Table 5. Bandgap of some solids
Material	Eg (eV)
LiSrAlF₆	10.4
NdAl₄Ge₂Au	0
Ba₈Al₂IrO₁₄	0.7
CeAl₃	0
Y₄AlSiNO₈	4.56
Ti₂AlN	0
NbNi₂Al	0
Al0.2Ga1.8O3	4.79
Au₂Al	0
BaAlGe	0